| Material | Energy gap (eV) |
|---|---|
| Ba₃Ir₄Ge₁₆ | 0 |
| Mo₅Ge₃ | 0 |
| Li₄CdGe₂S₇ | 3.6 |
| niobium-germanium | 0 |
| Eu₂MnGe₂S₆O | 2.34 |
| Sr1.3Pb0.7GeSe4 | 1.65 |
| germanium monosulfide | 1.65 |
| Cu₂MnGeS₄ | 2.21 |
| Mg2Ge0.2Si0.8 | 0.79 |
| Ge0.946Sn0.054 | 0.61 |